iron(II) sulfide
Band gap: 0.1 eV

Hg3S2I2
Band gap: 2.25 eV

Tl2SnS3
Band gap: 1.44 eV

Cd(LuS2)2
Band gap: 2.5 eV

Rb3Ta2AsS11
Band gap: 2.21 eV

PbGa2GeS6
Band gap: 2.37 eV